PdSe2
Bandgap: 0.4 eV

Sr4V2(Se2O7)3
Bandgap: 2.66 eV

Cu2CdGeS3.2Se0.8
Bandgap: 1.88 eV

Ba3SiSe5
Bandgap: 2.58 eV

WSe2
Bandgap: 1.2 eV

TlMo6Se8
Bandgap: 0 eV

Cu2GeS1.8Se1.2
Bandgap: 1.43 eV

Nb5Se4
Bandgap: 0 eV

Se0.5Te0.5
Bandgap: 0.75 eV

ZnSe0.91Te0.09
Bandgap: 2.42 eV